Al0.2Ga0.8Sb
Energy gap: 0.94 eV

strontium monoaluminate
Energy gap: 6.5 eV

aluminium nitride (AlN)
Energy gap: 6.2 eV

vanadium trialuminide (VAl₃)
Energy gap: 0 eV

lithium aluminide
Energy gap: 0 eV

Ca₃AlSb₃
Energy gap: 0.65 eV

SrAlSiH
Energy gap: 0.63 eV

lutetium aluminium garnet
Energy gap: 7.0 eV

beryllium aluminum silicate (Be₃Al₂Si₆O₁₈)
Energy gap: 8.9 eV

Y₄AlSiNO₈
Energy gap: 4.56 eV